Table 5. Energy gap of some solids
Material	Eg (eV)
EuH₂	1.85
Eu₂Ga₃Ir	0
EuV₂BiO₈	2.64
Na₈Eu₂(Ge₂S₆)₂	2.15
Eu₂SiO₄	2.5
EuGePt	0